Values from experiment

SrNi2Ge2 (I4/mmm) by measurement -> unit cell a = 4.17 Å, c = 10.25 Å
ZnH16C6S2N4Cl2 (C2/c, 150 K) by measurement -> unit cell 11.18 Å³ per atom
Ba2CoNbO6 (Pm-3m) by measurement -> unit cell a = 4.079 Å
MgO (Fm-3m, powder) by measurement -> unit cell a = 4.21 Å
W (Pm-3n) by measurement -> unit cell a = 5.083 Å, 16.42 Å³ per atom
Ti0.167Nb0.833C0.82 (Fm-3m) by measurement -> unit cell a = 4.43 Å
C18H11Cl (P21/c, 293 K) by measurement -> unit cell 10.39 Å³ per atom
C2S7Cl6 (P-1) by measurement -> unit cell 25.15 Å³ per atom
IrSn4 (P3121) by measurement -> unit cell a = 6.791 Å, c = 8.575 Å
Ba2SrSc2Cu2S2O5 (I4/mmm) by measurement -> unit cell a = 4.121 Å
V2Cd2O7 (P-1, 296 K) by measurement -> unit cell 12.79 Å³ per atom
Bi3TeI (R3m, trigonal layered, hexagonal setting) by measurement -> unit cell a = 4.4 Å, c = 32.23 Å
Ba0.3Sr0.7MoO4 (I41/a) by measurement -> unit cell a = 5.45 Å
ZnS (P63mc, nanostructure, 295 K) by measurement -> unit cell a = 3.837 Å
NaZrCuTe3 (Pnma, 113 K) by measurement -> unit cell a = 14.34 Å, b = 4.06 Å, c = 10.93 Å
CoO2 (P-3m1, powder) by measurement -> unit cell a = 2.82 Å, c = 4.238 Å
SmH2ClO2 (P21/m) by measurement -> unit cell a = 6.18 Å
NaMn7O12 (Im-3) by measurement -> unit cell a = 7.304 Å
TbH2 (Fm-3m) by measurement -> unit cell a = 5.246 Å, 12.03 Å³ per atom
C8H10I2N2O2Pd (P-1, 293 K) by measurement -> unit cell 13.64 Å³ per atom
KH13C3O7 (P21/c, 301 K) by measurement -> unit cell 10.07 Å³ per atom
La2Zr2O7 (Fd-3m) by measurement -> unit cell a = 10.808 Å, 14.35 Å³ per atom
Li5AlO4 (Pmmn) by measurement -> unit cell a = 6.305 Å, b = 6.424 Å, c = 4.623 Å, 9.36 Å³ per atom
CsZnInF6 (Fd-3m) by measurement -> unit cell a = 10.58 Å